Some typical values of the band gap are 3.5 eV for CsTi0.5W1.5O6, 1.9 eV for CsSn0.66Ge0.34Br3, 2.4 eV for CsCdCeSe₃ and 2.28 eV for CsBiGeS₄.